Dy2Mo2O7 is a narrow-gap material whose bandgap is 0.17 eV.

With a bandgap of around 0.13 eV, DyNiSb is a narrow-gap material.

What is the bandgap of DyMo6S8? It has none, as it is a metal.

For CsDyZnS3, E_g = 3.84 eV.

Dysprosium(III) oxide is a wide-gap material whose bandgap is approximately 5.0 eV.

Bi0.6Dy0.4VO4 is a semiconductor whose bandgap is about 2.62 eV.